The band gap in Ba2SnSe3F2 amounts to 2.49 eV.

$E_g$(Na2MnGe2Se6) = 1.93 eV.

It takes about 2.47 eV to lift an electron across the band gap of CsCdSmSe3.

The band gap in HfSe3 amounts to 1.02 eV.

Ba3Ta2Se9 is a semiconductor. Its band gap is about 1.6 eV.

CuGaSe2 has a 1.68 eV band gap.

For Cu7GeSe5I, the band gap is 1.37 eV.

$E_g$(Ba2ZnCu2(SeO)2) = 2.22 eV.

The accepted value for the band gap of GeS0.79Se0.21 is 1.49 eV.

What is the band gap of PdSc? It has none, as it is a metal.